BaCu2Ge0.3Sn0.7Se4 has a 1.57 eV band gap. In₃Sn is a metallic conductor, and has no band gap. La₂Au₃Sn₆ has a band gap of 0 eV. It is a metal. Ba₂SnSe₃F₂ is a semiconductor whose band gap is 2.49 eV.